Ge(BiTe2)2 has a band gap of approximately 0.2 eV. What is the band gap of YbAgGe? It has none, as it is a metal. Cu0.665Ga0.635Ge0.36S2 has a 2.28 eV band gap. SrZnGeS4 is a wide-gap material whose band gap is about 3.63 eV. Ge13Lu3Ru4 is a metallic conductor, and has no band gap. ScGe2 is a metal, with no band gap.